## Ni3TeO6 (R3, powder, for Ni, 1.5 K)
Measured results
ordered moment: 1.93 μB

## Ba2ErRuO6 (Fm-3m, powder, for Er, 10 K)
Measured results
ordered moment: 4.43 μB